| formula | magnetic order, experimental |
|---|---|
| NdFeO3 (Pnma, powder, orthorhombic perovskite, 300 K) | antiferromagnetic |
| ZrMnP (Pnma, orthorhombic TiNiSi-type) | ferromagnetic |
| MnCr2O4 (Fd-3m, in an incommensurate, transverse conical pattern, at 1.6 K, by neutron diffraction, on a powder) | ferrimagnetic |
| Y2MnCoO6 (P21/c, with a small antiferromagnetic canting, at 2 K, by neutron diffraction, on a powder) | ferromagnetic |